What is the bandgap of ZrSi₂? It has none, as it is a metal.

BaGa₂SiSe₆ is a semiconductor with a bandgap of 2.88 eV.

What is the bandgap of CeCo₉Si₄? It has none, as it is a metal.

The bandgap of Ce₅Si₃ is 0 eV, as it is metallic.

LaPd₂Si₂ has no bandgap: it is a metal.

The bandgap of Ba0.42Sr0.58Si2 is approximately 1.17 eV.